The bandgap is 5.0 eV for C10H8, 1.75 eV for NiOOH, 0.63 eV for SrAlSiH and 6.8 eV for NH4H2PO4.